| Material | $E_g$ (eV) |
|---|---|
| Li2Ga2GeS6 | 3.51 |
| BaZnSnS4 | 3.25 |
| HgBi2S4 | 1.41 |
| SnS2 | 2.2 |
| Mg2SnS4 | 2.05 |
| CdHgC4(SN)4 | 3.27 |